YbAgCu4 has no band gap: it is a metal.

Cu2Tl2SnS4 is characterized by a band gap of 1.4 eV.

Cu1.92Zn0.98Ge0.18Si0.85Se4 has a band gap of around 1.95 eV.

YCuTe2 is a semiconductor. Its band gap is around 0.6 eV.